Table 8. Energy gap of some solids
Material	$E_g$ (eV)
V3In	0
thallium vanadium sulfide	1.8
strontium orthovanadate	3.75
copper(II) orthovanadate	2.0
thulium orthovanadate (TmVO4)	3.7
V8C7	0